The band gap of Ag3Sn is 0 eV, as it is metallic. Pd3Sn2 has a band gap of 0 eV. It is a metal. Consider Pb0.85Sn0.15Te, which has a band gap of 0.11 eV. What is the band gap of Cu2MnSnSe4? It is 0.88 eV. Pb0.83Sn0.17Se is a narrow-gap material whose band gap is 0.11 eV. For SnO, the band gap is approximately 0.7 eV. ZnSnP2 (chalcopyrite) has a band gap of about 1.66 eV. The band gap of Cu2ZnSn0.1Ge0.9S4 is 2.2 eV. For Li4SnS4, $E_g$ = 3.54 eV. K2Ag2Sn2S6 is a semiconductor whose band gap is around 2.43 eV.